Values from experiment

Q: What unit cell has been measured for SmB2C2 (P4/mbm, polycrystal)?
A: c = 3.696 Å.

Task: give the experimental result for Ru0.5Au0.5 (Fm-3m, nanostructure, 303 K).
Answer: unit cell a = 3.96 Å

Task: give the experimental result for ZnWO4 (P2/c, 293 K).
Answer: unit cell a = 4.699 Å, b = 5.729 Å, c = 4.937 Å

Task: give the experimental result for BaCrF5 (P212121, powder).
Answer: unit cell a = 4.947 Å

Task: give the experimental result for LaVI5O16 (P21/c, 293 K).
Answer: unit cell 15.52 Å³ per atom

Q: What unit cell has been measured for V3H2O8 (Pnma, 298 K)?
A: a = 16.866 Å, b = 3.635 Å, c = 9.328 Å, 11.00 Å³ per atom.

Task: give the experimental result for NaCaNi2F7 (Fd-3m, 300 K).
Answer: unit cell a = 10.303 Å

Q: What unit cell has been measured for Cs2Ti0.36Sn0.64I6 (Fm-3m)?
A: a = 11.573 Å.

Q: What unit cell has been measured for C6H6O2N2SCl2 (P21/c, 93 K)?
A: 11.87 Å³ per atom.

Q: What unit cell has been measured for IrBr3 (C2/m)?
A: a = 6.3 Å, b = 10.98 Å, c = 6.34 Å.

Task: give the experimental result for BaMg4Si3 (P4/mmm).
Answer: unit cell c = 8.615 Å

Task: give the experimental result for Cu10Hg2Sb4S13 (I-43m).
Answer: unit cell a = 10.515 Å

Q: What unit cell has been measured for Sn0.924Pd2.932Ag0.144 (Pm-3m)?
A: a = 3.98 Å.

Task: give the experimental result for Fe1.8154Al0.1846O3 (R-3c).
Answer: unit cell a = 5.02 Å, c = 13.741 Å

Q: What unit cell has been measured for LaMnAsO (P4/nmm, powder, ZrCuSiAs type tetragonal, 20 K)?
A: a = 4.111 Å, c = 9.026 Å.

Q: What unit cell has been measured for SrFe2As2Sn0.015 (I4/mmm, 295 K)?
A: a = 3.926 Å, c = 12.42 Å.

Task: give the experimental result for LaNi2Si (R-3m, SrCu2Ga type, rhombohedral, hexagonal setting, 300 K).
Answer: unit cell a = 4.026 Å, c = 15.066 Å

Task: give the experimental result for KC10 (Im-3).
Answer: unit cell a = 11.39 Å, 11.19 Å³ per atom

Q: What unit cell has been measured for V3Ag2TeS6 (P-62m, 293 K)?
A: a = 5.535 Å, c = 8.025 Å.

Task: give the experimental result for Al2.776Ni5.149Hf0.072 (Cmmm).
Answer: unit cell c = 3.732 Å

Task: give the experimental result for BaV10O15 (Cmce).
Answer: unit cell a = 11.618 Å, b = 9.958 Å, c = 9.41 Å, 10.47 Å³ per atom

Q: What unit cell has been measured for Ho3GaO6 (Cmc21)?
A: a = 8.845 Å, b = 11.093 Å, c = 5.403 Å, 13.25 Å³ per atom.

Task: give the experimental result for Sm3Sn13Rh4 (Pm-3n).
Answer: unit cell a = 9.656 Å, 22.51 Å³ per atom

Task: give the experimental result for LiRhF6 (R-3).
Answer: unit cell a = 5.02 Å, c = 13.559 Å, 12.33 Å³ per atom